$E_g$(Y2O2S) = 4.7 eV.

Y3Ni is metallic, so its band gap is 0 eV.

For YPd3, the band gap is zero.

Pt2Y has a band gap of 0 eV. It is a metal.

Y3GaS6 is a semiconductor whose band gap is 2.88 eV.

YFe2SiC has no band gap: it is a metal.

What is the band gap of YCo3B2? It has none, as it is a metal.

Consider Xe, which has a band gap of around 9.3 eV.

How wide is the band gap in NaBiMo1.5W0.5O8? It's 3.13 eV.

Another example is K3WO3F3, with a band gap of approximately 4.3 eV.